| Crystal | Forbidden gap (eV) |
|---|---|
| Li₂PbSiS₄ | 2.51 |
| Pb0.975Na0.025Se0.5S0.25Te0.25 | 0.28 |
| lead sulphide (PbS) | 0.41 |
| Pb₂Rh | 0 |
| Pb₂Nb₂Se₄O₁₅ | 3.15 |
| CuLaPbS₃ | 1.5 |
| Mg₃Pb₃TeP₂O₁₄ | 4.96 |
| KPbBiSe₃ | 0.58 |
| lead hafnium oxide (PbHfO₃) | 3.4 |
| PbGeS₃ | 2.57 |